It takes 1.69 eV to lift an electron across the band gap of CeV2BiO8. The band gap of SrBi2O6 is 1.93 eV. With a band gap of about 2.66 eV, DyV2BiO8 is a semiconductor. With a band gap of approximately 0.17 eV, Mn(BiTe2)2 is a narrow-gap material. RuBe2 is a metal (Eg = 0 eV). Be22Mo is metallic, so its band gap is 0 eV. Take the band gap of beryllium monosulfide to be approximately 5.5 eV. Beryllium (Be) is a metallic conductor, and has no band gap. What is the band gap of FeBe2? It has none, as it is a metal. Uranium beryllide (UBe13) has no band gap: it is a metal.